For Ag₃Sb, the band gap is zero.

It takes about 1.95 eV to lift an electron across the band gap of Ag0.5In0.5ZnS2.

The band gap of AgInTe₂ is 0.96 eV.

MgAgSb has a 0.16 eV band gap.

Ag has a band gap of 0 eV. It is a metal.

LaAg has a band gap of 0 eV. It is a metal.